Reported measurements

compound	unit cell (measured)
Sr2GeN2 (P42/mbc)	a = 11.773 Å, c = 5.409 Å, 18.74 Å³ per atom
Ti0.78Hf0.11Zr0.11NiSn (F-43m, half-Heusler)	a = 5.976 Å
EuAgGa (Imma)	a = 4.702 Å, b = 7.578 Å, c = 7.945 Å
Pu2Co (P-62m)	a = 7.803 Å, c = 3.606 Å
C15O4F8 (P21/c, 193 K)	12.52 Å³ per atom
EuZn2As2 (P-3m1, trigonal layered)	a = 4.209 Å, c = 7.175 Å
SrMnO3 (Pm-3m, polycrystal, 95.8% dense, 170 K)	a = 3.799 Å
Ti5.024Si2.52Al0.456 (P63/mcm)	a = 7.479 Å, c = 5.172 Å
ZnH8C4N8Cl2 (P-1)	12.40 Å³ per atom
Ti5Sn2Al (I4/mcm, powder, tetragonal W5Si3-type, 300 K)	c = 5.262 Å
InTeI (P21/c)	38.96 Å³ per atom
La2SO2 (P-3m1)	a = 4.049 Å, c = 6.939 Å
C6H4S4 (P21/c, 295 K)	a = 7.364 Å, b = 4.023 Å, c = 13.922 Å
Na0.70Ga4.72Ti2.28O12 (Pbam, powder, orthorhombic octagonal-tunnel structure, n = 7)	a = 15.805 Å, b = 9.333 Å, c = 2.998 Å
C7H11N3O (P21, 293 K)	9.14 Å³ per atom
Tl2GePbS4 (P21/c)	26.58 Å³ per atom